CNTSe (Cu2NiSnSe4)
Band gap: 1.1 eV

EuCu2SiS4
Band gap: 2.36 eV

Cu1.95Zn1.1Sn0.96Se4
Band gap: 1.01 eV

Ba3In2Cu2Se2O5
Band gap: 1.32 eV